| Compound | Energy gap (eV) |
|---|---|
| Co2FeGa | 0 |
| GaN | 3.4 |
| In0.93Ga0.07As | 0.48 |
| HgGa2S4 | 2.84 |
| GaP0.8As0.2 | 2.2 |
| Na2Ga2SiS6 | 3.93 |